Experimental results

As measured, La6Ni(GeS7)2 (P63, 296 K) is found to have a unit cell of a = 10.298 Å, c = 5.808 Å.
LiCdP (F-43m, powder) was studied experimentally, and its unit cell equals a = 6.089 Å.
As measured, CaMn2P2 (P-3m1, trigonal CaAl2Si2-type, 300 K) is found to have a unit cell of a = 4.101 Å, c = 6.856 Å.
As measured, NaScSi2O6 (C2/c) is found to have a unit cell of 11.38 Å³ per atom.
As measured, EuLi2In2Ge2 (R-3m, 200 K) is found to have a unit cell of a = 4.456 Å, c = 25.538 Å.
As measured, AlSnBO4 (Pnma, powder) is found to have a unit cell of a = 7.191 Å.
As measured, Y3Co (Pnma, 180 K) is found to have a unit cell of a = 7.024 Å, b = 9.429 Å, c = 6.358 Å.
As measured, LiMnP2O7 (P21) is found to have a unit cell of 11.58 Å³ per atom.